Laboratory data

- CaAgAs (P-62m, powder): Coefficient A of the T^3 lattice heat capacity (C/T = A T^2 + gamma, fitted only from 2 to 2.3 K) with no As replaced by P (x = 0, CaAgAs): 0.39(11), against 0.224(2) in CaAgP. A larger A means softer acoustic phonons: value (experimental) 0.39 mJ K^-4 mol^-1